Consider RbPbPSe₄, which has a gap of around 2.07 eV. With a gap of 2.49 eV, CdAg₂(PS₃)₂ is a semiconductor. Tungsten diphosphide is a metal ($E_g$ = 0 eV). Consider GaAs0.6P0.4, which has a gap of 1.91 eV. Nickel orthophosphate (Ni₃(PO₄)₂) is a wide-gap material whose gap is 4.74 eV. The accepted value for the gap of Mg₂PN₃ is about 5.0 eV.